Ho3GaS6
Bandgap: 3.03 eV

Li2CdGeS4
Bandgap: 3.15 eV

Ag2PbGeS4
Bandgap: 1.68 eV

europium sulfide (EuS)
Bandgap: 1.65 eV

CCdTS (Cu2CdSnS4)
Bandgap: 1.38 eV

LaFS0.25Se0.75
Bandgap: 2.28 eV

TlTaS3
Bandgap: 0.78 eV

HgTlS2
Bandgap: 1.28 eV

Dy3GaS6
Bandgap: 2.8 eV

ZnLu2S4
Bandgap: 3.7 eV